The band gap is 0.16 eV for PbBi0.4Sb1.6Te4, 0.18 eV for Bi0.6Sb1.4Te3, 0 eV for Au2Bi, 0.22 eV for Bi2Te2S, 0 eV for SrPd2Bi2, 0 eV for BiNa, 2.7 eV for Bi2InNbO7, 2.78 eV for Cd2BiVO6, 2.6 eV for YbV2BiO8 and 0.3 eV for AgBiTe2.